Values from experiment

La4Ti3O12 (R-3, powder, 20 K): Energy of the Mn4+ 4T1g level above its 4A2g ground state (excitation band peak), tentatively assigned to Mn on the nearly regular, centrosymmetric Ti(1) site of La4Ti3O12, with 0.067% of Ti replaced by Mn, at 20 K by measurement -> value 24358 cm-1
Nb3Br8 (R-3m, nanostructure, 2 layers): Average downshift of the Raman mode frequencies of Nb3Br8 on thinning from bulk (48 nm flake) to a bilayer, at room temperature (bulk minus bilayer; positive means softer in the bilayer) by measurement -> value 1 cm-1